The forbidden gap of InHg is 0 eV, as it is metallic. Hg3Te2Cl2 is a semiconductor whose forbidden gap is about 2.63 eV. In0.8Ga1.2HgSe4 has a forbidden gap of approximately 1.89 eV. CaHg5 has a forbidden gap of 0 eV. It is a metal. Hg2Na is a metal, with no forbidden gap. Take the forbidden gap of HgCr2S4 to be 1.4 eV. What is the forbidden gap of CaHg3? It has none, as it is a metal. Eg(HgCl2) = 4.4 eV. The forbidden gap is 2.27 eV in Li2HgGeSe4, against 2.1 eV in C4H19Cs19Hg7N4Se19.